Forbidden gap
- NiAg₂O₂: 0 eV
- Ta0.5Hf0.5N0.5O1.5: 2.27 eV
- NbO: 0 eV
- Cu₂V₂O₇: 2.2 eV
- La₂CaB₁₀O₁₉: 8.3 eV
- Gd₄O₄Se₃: 1.46 eV
- Bi₁₂SnO₂₀: 2.86 eV
- BiOCl: 3.22 eV
- Nd₂Sn₂O₇: 3.5 eV
- CrNbO₄: 2.39 eV